{"formula": "LaGaO3 (Pnma, Pbnm setting): Pr fraction x in La1-xPrxGaO3 at which the two short orthorhombic axes (a and b in the Pbnm setting) become equal and the cell is pseudo-tetragonal; with rising x, Pbnm a and c and the volume shrink while b stays almost constant", "source": "lab-measured", "value [Pr fraction x on the La site]": 0.51}